Table 1. Band gap of some solids
Material	E_g (eV)
CuBiSCl2	1.44
CrCl3	3.0
CsSnCl0.3Br2.7	1.87
Ag6PS5Cl	2.01
Gd2CCl2	0.39
WO2Cl2	2.8
Cs2SnCl5.6Br0.4	3.87
CsTl0.84Cl3	2.5
Cd3PCl3	2.7
CuTe2Cl	1.2